PrCrO3
Band gap: 3.2 eV

Cr2Ge2Te6
Band gap: 0.6 eV

LaCrSb3
Band gap: 0 eV

AgCrSe2
Band gap: 0.5 eV